It takes around 2.1 eV to lift an electron across the band gap of CuGa0.3Al0.7O2. Another example is NaHfCuS₃, with a band gap of about 1.5 eV.